Another example is manganese phosphorus trisulfide, with a band gap of 3.0 eV.

Mn2Ga is metallic, so its band gap is 0 eV.

The accepted value for the band gap of Cs2MnP2Se6 is about 2.19 eV.

MnTa3S6 is a metal ($E_g$ = 0 eV).

BiMn2O5 is characterized by a band gap of 1.2 eV.

Manganese monoboride (MnB) is metallic, so its band gap is 0 eV.

Mn3Ga has a band gap of 0 eV. It is a metal.

The band gap of Pr0.5Sr0.5MnO3 (0.3 eV) is narrower than that of Ba2MnO2Ag1.86Se2 (1.18 eV).

Manganese sesquioxide's band gap is 0.45 eV.